Band gap
- Cr₃B₄: 0 eV
- Ga0.997B0.003Se: 1.96 eV